NaSc(SeO₃)₂
Forbidden gap: 5.5 eV

SrLa₄Ti₄O₁₅
Forbidden gap: 3.82 eV

SrTi(PO₄)₂
Forbidden gap: 3.6 eV

Li₄WO₅
Forbidden gap: 4.0 eV

Sr₂GaO₃CuSe
Forbidden gap: 1.86 eV

Ba₂Sb₂O₂S₃
Forbidden gap: 2.78 eV